It takes 3.75 eV to lift an electron across the energy gap of Li2SrGeS4.

LiNb0.25Ta0.75O3 has a 4.18 eV energy gap.

The energy gap of Li2CoSn3S8 is 1.36 eV.

Li2La2Ti3O10 exhibits an energy gap of about 3.64 eV.

It takes 3.91 eV to lift an electron across the energy gap of Li6PS5I.

Another example is LiZnPS4, with an energy gap of approximately 3.38 eV.